Measured properties

Researchers measured SrIBr (Pnma) and found that its melting point is 780 K.